Measured properties

- SrPt4Ge12 (Im-3, polycrystal, calorimetric): Debye temperature (lab-measured) 220 K
- Ca2CuO3 (Immm, polycrystal, calorimetric): Debye temperature (lab-measured) 513 K
- LaSr0.5Ba0.5NiO4 (I4/mmm, calorimetric): Debye temperature (lab-measured) 368 K
- BaCu2Sb2 (I4/mmm, ThCr2Si2/CaBe2Ge2 intergrowth, calorimetric): Debye temperature (lab-measured) 246 K
- YGeAu (P63mc, calorimetric): Debye temperature (lab-measured) 289 K
- NiSbS (P213, calorimetric): Debye temperature (lab-measured) 310 K
- ThRh0.2Ir0.8Ge (Pnma, TiNiSi-type orthorhombic, calorimetric): Debye temperature (lab-measured) 264 K
- CoSe2 (Pa-3, calorimetric): Debye temperature (lab-measured) 345 K
- NiF2 (P42/mnm, elastic): Debye temperature (lab-measured) 459 K
- TaPbSe2 (P-6m2, calorimetric): Debye temperature (lab-measured) 144 K
- Rh1.08Ge (P213, calorimetric): Debye temperature (lab-measured) 357 K
- Tm (P63/mmc): Debye temperature (lab-measured) 200 K
- Ti3AlCN (P63/mmc, calorimetric): Debye temperature (lab-measured) 685 K
- KMgF3 (Pm-3m, elastic, 295 K): Debye temperature (lab-measured) 547 K
- KF (Fm-3m, elastic): Debye temperature (lab-measured) 335.9 K
- LaRh3B2 (P6/mmm, hexagonal kagome-layered structure, calorimetric): Debye temperature (lab-measured) 518 K